Zn3(PS4)2
Band gap: 3.3 eV

Co(SiP)3
Band gap: 1.46 eV